Another example is Pb2GeS4, with a band gap of 2.29 eV. SbI3(S8)3 is a semiconductor whose band gap is 2.52 eV. What is the band gap of Ti2CuS4? It has none, as it is a metal. The band gap in Cs2Ga2S5 amounts to around 2.91 eV.